Take the bandgap of Ag3AuSe2 to be around 0.9 eV. The bandgap of KTbSe4 is 1.65 eV.